Measured properties

formula, source, value [meV per 1% N]
"InAs (F-43m): Decrease of the InAs band gap per 1% of the As atoms replaced by N (x = 0.01 in InAs1-xNx), approximate slope for x from 0 to 0.0088; a positive value means the gap narrows", experimental, 60